Take the band gap of cesium hafnium chloride to be about 5.6 eV.

The accepted value for the band gap of BaHf0.365Zr0.635S3 is around 1.89 eV.

Hafnium monoboride (HfB) has no band gap: it is a metal.

HfNb is a metallic conductor, and has no band gap.

HfS0.51Se1.49 exhibits a band gap of around 1.35 eV.

HfGeTe4 is a semiconductor whose band gap is approximately 0.6 eV.

Hafnium trialuminide (HfAl3) has a band gap of 0 eV. It is a metal.

With a band gap of 1.8 eV, hafnium(IV) nitride is a semiconductor.

Hafnium disilicide (HfSi2) is a metal ($E_g$ = 0 eV).

The band gap of hafnium metal (Hf) is 0 eV, as it is metallic.